The band gap of Y₃Co is 0 eV, as it is metallic.

What is the band gap of Fe₃Si₅Y₂? It has none, as it is a metal.

CuY₃GeS₇ is known to have a band gap of around 2.12 eV.

The valence and conduction bands of YMoB₄ are separated by about 0.28 eV.

Y₃Pd has no band gap: it is a metal.

Pt₂Si₂Y has no band gap: it is a metal.